K7TaAs4 possesses a band gap of about 1.8 eV.

IrAs2 exhibits a band gap of 1.0 eV.

BaNi2As2 is a metallic conductor, and has no band gap.

The band gap of RhAs2 is about 1.15 eV.

As0.72P0.28 is a narrow-gap material. Its band gap is 0.17 eV.

What is the band gap of BaFe4As12? It has none, as it is a metal.